{"formula": "Pt (Fm-3m, surface, (111) face, fcc)", "source": "lab-measured", "work function [eV]": 5.7}
{"formula": "Ge (Fd-3m, surface, (100) face, diamond, (2x1) reconstructed surface)", "source": "lab-measured", "work function [eV]": 4.67}
{"formula": "ZrS0.4Se1.6 (P-3m1, (001) face)", "source": "lab-measured", "work function [eV]": 5.35}
{"formula": "NbSe2 (P63/mmc)", "source": "lab-measured", "work function [eV]": 5.9}
{"formula": "Al (Fm-3m, (110) face)", "source": "lab-measured", "work function [eV]": 4.12}
{"formula": "Cu (Fm-3m, surface, (100) face, fcc)", "source": "lab-measured", "work function [eV]": 4.73}
{"formula": "Cs2TeI6 (Fm-3m, film)", "source": "lab-measured", "work function [eV]": 4.95}
{"formula": "LaB6 (Pm-3m, (110) face, 300 K)", "source": "lab-measured", "work function [eV]": 2.84}
{"formula": "Mo (Im-3m, (211) face)", "source": "lab-measured", "work function [eV]": 4.36}
{"formula": "Zr (P63/mmc)", "source": "lab-measured", "work function [eV]": 3.95}
{"formula": "Ru (P63/mmc, surface, (100) face, hcp)", "source": "lab-measured", "work function [eV]": 5.1}
{"formula": "CsPbI3 (Pnma, film)", "source": "lab-measured", "work function [eV]": 4.66}